| Crystal | Bandgap (eV) |
|---|---|
| MoWS4 | 1.4 |
| LiGaSiS4 | 4.11 |
| Ba4Ge3S9Cl2 | 2.91 |
| NbMo6S8 | 0 |
| copper tantalum sulfide (Cu3TaS4) | 2.75 |
| CaCe2S4 | 2.15 |
| Cu3GdS3 | 1.62 |
| Rb2Hg3Sn2S8 | 2.4 |
| Er3GaS6 | 3.08 |
| Tl6SI4 | 2.04 |